Ag₂Mo₃Te₃O₁₆ (E_g = 2.85 eV) is a semiconductor. Take the bandgap of SnSe0.7Te0.3 to be approximately 0.64 eV. The bandgap of Se0.5Te0.5 is around 0.75 eV. Take the bandgap of manganese telluride (MnTe) to be 1.3 eV.